Sn4Se3S has a band gap of 0.94 eV. NiSbS is a metal ($E_g$ = 0 eV). What is the band gap of RbBiS2? It is approximately 1.36 eV. Another example is LaTmS3, with a band gap of 1.6 eV.